LaH₃ possesses a band gap of 1.87 eV. La₃Sb₄Au₃ is a narrow-gap material. Its band gap is approximately 0.15 eV. The band gap of LaIrAs is 0 eV, as it is metallic. What is the band gap of Fe₂Ge₂La? It has none, as it is a metal.